The bandgap is 0 eV for AuSb2, 1.0 eV for Na2KSb, 4.2 eV for Sr2InSbO6, 1.72 eV for Sr2Sb2Se3O2, 0.1 eV for PtSb2, 0.62 eV for Si2Sb2Te5, 0 eV for PrOs4Sb12, 0.43 eV for Ca5Ga2Sb6, 1.92 eV for Ba2InSbSe5 and 0.18 eV for Bi0.6Sb1.4Te3.